What is the band gap of In0.82Ga0.18As? It is around 0.54 eV. The band gap in NaInS1.5Se0.5 amounts to 2.89 eV. Cu0.68Ag0.3InTe2 is known to have a band gap of approximately 0.9 eV. The band gap of Ba2GdInSe5 is around 2.24 eV. E_g(Ga0.877In0.123As0.112Sb0.888) = 0.58 eV. It takes approximately 2.62 eV to lift an electron across the band gap of Y2InSbO7.